The band gap of Yb₂Ni₁₂P₇ is 0 eV, as it is metallic. Lithium nickelate (LiNiO₂)'s band gap is about 0.4 eV. For LaNi₂, the band gap is zero. LaNi₃Cu₂ is a metallic conductor, and has no band gap. Nickel(II) niobate possesses a band gap of approximately 2.2 eV. $E_g$(Ni(CN)₂) = 2.0 eV. Ni₂SnU₂ has no band gap: it is a metal. LaNiSn is a metallic conductor, and has no band gap. Sc₆NiTe₂ has a band gap of 0 eV. It is a metal. The band gap of LuNi₄P₂ is 0 eV, as it is metallic.